| Crystal | $E_g$ (eV) |
|---|---|
| Ti0.2Ta0.8S2 | 0 |
| LaErS3 | 1.6 |
| Ni0.3333TiS2 | 0 |
| BaCu3GaS4 | 2.2 |